formula	Young's modulus (experimental) [GPa]
Lu (P63/mmc)	68.6
CrI3 (C2/m, nanostructure, 2 layers, in the basal plane, 295 K)	43.4
Er0.667Yb0.667Lu0.667Si2O7 (C2/m)	191
Ti2AlC0.5N0.5 (P63/mmc, 300 K)	290